Cs2PtI6 is a semiconductor. Its band gap is 1.3 eV. CePt4Ge12 is a metal (Eg = 0 eV).